The forbidden gap in SrGa2O4 amounts to 4.7 eV.

The accepted value for the forbidden gap of Sr(RuO3)2 is about 0.4 eV.

Take the forbidden gap of Sr2PbO4 to be 1.75 eV.

The forbidden gap of SrNb2V2O11 is 2.01 eV.